Values from experiment

## BaVSe3 (P63/mmc, 295 K)
Lab-measured results
unit cell: a = 6.999 Å, c = 5.862 Å

## BaCuP (P63/mmc)
Lab-measured results
unit cell: a = 4.239 Å

## MgH20S2N2O14 (P21/c)
Lab-measured results
unit cell: 8.94 Å³ per atom

## LaPtCd (P-62m, powder)
Lab-measured results
unit cell: c = 4.125 Å